TbCoO3 (Pnma, powder, 0.25 K) by measurement -> unit cell a = 5.389 Å, b = 7.405 Å, c = 5.203 Å